The gap is 2.0 eV in Li0.02Mg0.99Zr0.99N2, against 1.6 eV in Mg3P2.